Cd0.99Be0.01Te possesses a forbidden gap of 1.53 eV.

Chromium silicon tritelluride (CrSiTe3) is a narrow-gap material whose forbidden gap is around 0.4 eV.

Cs2TeBr4I2 is characterized by a forbidden gap of about 1.73 eV.

The accepted value for the forbidden gap of zirconium pentatelluride is 0.07 eV.

GaTe0.65Se0.35 has a wider forbidden gap (1.8 eV) than SnTe(PbSe)4 (0.14 eV).

Take the forbidden gap of Te2P2O9 to be 4.3 eV.

E_g(zinc telluride) = 2.26 eV.

Consider cesium hexaiodotellurate(IV), which has a forbidden gap of around 1.5 eV.

What is the forbidden gap of Pb0.85Sn0.15Te? It is approximately 0.11 eV.